Table 5. Energy gap of some solids
Material	Eg (eV)
Li₂MnSn₃S₈	1.28
Li₂NiSn₃S₈	1.35
InSb₂S₄Cl	1.8
Ba₂As₂S₅	2.02
CsCu₅S₃	1.41
Sr₂ZnCu₂(SO)₂	2.7